| Material | Forbidden gap (eV) |
|---|---|
| SrPb3 | 0 |
| Sr2InO3CuSe | 1.88 |
| Sr2GaO3CuSe | 1.86 |
| SrCdSnSe4 | 1.54 |